| Material | E_g (eV) |
|---|---|
| YbFe2Al10 | 0 |
| Yb2AlSi2 | 0 |
| YbCuAl | 0 |
| ZnGaTe2 | 1.2 |